The band gap of AgGaS₂ is 2.7 eV.

Ga0.85In0.15Se is a semiconductor with a band gap of 1.89 eV.

E_g(Ba₂GaSe₄) = 1.63 eV.

The band gap in Ga₂O₃ (β) amounts to 4.85 eV.

The band gap in Ga0.878In0.122As0.113Sb0.887 amounts to approximately 0.58 eV.

The band gap of PtGa₂ is 0 eV, as it is metallic.

Rh₂Ga₉ has a band gap of 0 eV. It is a metal.

CuAl0.75Ga0.25O2's band gap is 3.17 eV.

Mn₂Ga₂S₅ is known to have a band gap of about 1.58 eV.

GaAs0.2Sb0.8 possesses a band gap of about 0.68 eV.